How wide is the gap in silver bismuth tetraiodide (AgBiI4)? It's 1.72 eV. Ag8SnSe6 is a semiconductor. Its gap is around 0.82 eV. How wide is the gap in CsAgCl2? It's approximately 4.17 eV. The gap in K2Ag2SnSe4 amounts to around 1.8 eV. AgTe3 has no gap: it is a metal. Take the gap of K2Ag2SnS4 to be approximately 2.66 eV. The gap of AgInGeSe4 (1.58 eV) is narrower than that of silver metaperiodate (1.69 eV). KAg3Se2 is characterized by a gap of 1.0 eV. AgZnPS4 ($E_g$ = 2.76 eV) is a semiconductor.